The bandgap in NaInSnS₄ amounts to around 2.4 eV. Li₄CdSn₂S₇ possesses a bandgap of approximately 2.59 eV. The bandgap in Pb0.97Sn0.03Se amounts to about 0.24 eV. Cs2SnCl4.25Br1.75 is a wide-gap material. Its bandgap is 3.77 eV. E_g(K₂Sn₂S₅) = 2.36 eV. Sn₂P₂Se₆ is a semiconductor. Its bandgap is about 1.73 eV.